The band-gap energy is 2.14 eV for Pb₃O₄, 3.21 eV for Ti0.995V0.005O2, 3.0 eV for MoO₃, 3.47 eV for NaBi(WO₄)₂, 3.1 eV for Bi₂Mo₂O₉, 4.2 eV for MgNb₂O₆, 2.18 eV for AgGaO₂ (β), 3.32 eV for Ti0.99Sn0.01O2, 2.67 eV for Ca₂V₂O₇ and 3.8 eV for Cu₆Si₆O₂₄H₁₂.